Ba3GeTeS4 has a wider gap (2.5 eV) than TaCuS3 (1.24 eV). With a gap of around 2.5 eV, GaS is a semiconductor. The conduction band of Cs2Ga2S5 lies 2.91 eV above its valence band. What is the gap of YbS? It is about 1.0 eV. Cd4SiS6 is a semiconductor. Its gap is 2.75 eV. With a gap of 0.69 eV, CoSbS is a semiconductor. RuS2 is characterized by a gap of 1.3 eV. It takes around 2.14 eV to lift an electron across the gap of HgEuSnS4. The conduction band of Cr2S3 lies 0.9 eV above its valence band.